| Compound | $E_g$ (eV) |
|---|---|
| ZnTa₂O₆ | 4.36 |
| K₂SrTa₂O₇ | 3.8 |
| BaTa₂V₂O₁₁ | 2.36 |
| Ti₇₅Ta₂₅ | 0 |